For ScPdSi, the band gap is zero. Pd0.5Co0.5 is a metal ($E_g$ = 0 eV). The band gap of PdCrO2 is 0 eV, as it is metallic. CuPd is metallic, so its band gap is 0 eV. Pb2TiOF(SeO3)2Cl has a wider band gap (3.34 eV) than PbI2 (2.32 eV). Pb2Se2O7 is a wide-gap material. Its band gap is about 3.49 eV. RbPbPSe4 is characterized by a band gap of 2.07 eV. The accepted value for the band gap of CsPbBr2Cl is about 2.57 eV. The valence and conduction bands of RbPb2Cl5 are separated by about 4.83 eV.